With a gap of 2.83 eV, Cd0.5Ca0.5O is a semiconductor.

CaHg is metallic, so its gap is 0 eV.

Take the gap of barium calcium tungstate to be about 3.6 eV.

Ca3AlSb3 ($E_g$ = 0.65 eV) is a semiconductor.

Ca3Ir4Ge13 is a metal ($E_g$ = 0 eV).

Calcium pyroantimonate has a 4.02 eV gap.